Table 9. Band gap of some solids
Material	Eg (eV)
Cu2MnGeS4	2.21
Li2HgGeSe4	2.27
Sr2CdGe2OS6	3.13
Ba3Ge2O4Te3	2.08
Ca2Ge7O16	5.5
Ag2GeTe3	0.25
Tl4GeSe4	1.6
GeV4S8 (F-43m)	0.3
Ag8GeS6	1.39
Cu2ZnSn0.3Ge0.7S4	1.98